According to lab measurements, CrO2 (P42/mnm, assuming an isotropic stiffness, from the magnetisation by Bloch's law) has a spin stiffness of 112.3 meV Å².